Table 7. Band gap of some solids
Material	Eg (eV)
Os₂Nb	0
calcium pyroniobate	4.3
NbS₃ (P21/m)	0.38
bismuth titanium niobate	3.1
NbAgSe₂O₇	3.12
Ba₅Nb₄O₁₅	3.8
Nb₅Se₄	0
OsNb	0
niobium stannide (Nb₃Sn)	0
GeNb₂	0